Consider CeV₂BiO₈, which has a band gap of approximately 1.69 eV. Take the band gap of vanadyl molybdate (VMoO₅) to be approximately 1.6 eV. V₃Ge is a metallic conductor, and has no band gap. Cs₂NaVCl₆ has a wider band gap (2.64 eV) than hexavanadium tridecaoxide (0.12 eV). The conduction band of YVO₃ lies about 1.7 eV above its valence band. Vanadium disilicide (VSi₂) is a metal (E_g = 0 eV). YVSe₂O₈ has a 2.7 eV band gap. Vanadium(III) oxychloride (VOCl) is characterized by a band gap of about 2.0 eV. Another example is Te₂V₂O₉, with a band gap of approximately 2.0 eV.